The bandgap of CsLi0.2W1.8O6 is around 3.5 eV. Gd4O4Se3 (E_g = 1.46 eV) is a semiconductor.